Table 8. Band-gap energy of some solids
Material	Eg (eV)
Pb₂MoO₅	4.25
SmMo₆S₈	0